BaZr0.96Fe0.04O3 is a wide-gap material. Its bandgap is about 3.4 eV. It takes 0.4 eV to lift an electron across the bandgap of FeGa2.634Al0.366. SrFe₂P₂ has a bandgap of 0 eV. It is a metal. The bandgap is 2.5 eV in iron(II) chromite (FeCr₂O₄), against 0.6 eV in FeAsSe. Iron is a metal, with no bandgap.